SnSe0.9Te0.1's bandgap is around 0.76 eV.

$E_g$(Sb0.4Bi0.6SeI) = 1.34 eV.

TlBiP2Se6 exhibits a bandgap of 1.23 eV.

The bandgap in Li2ZnSnSe4 amounts to 2.0 eV.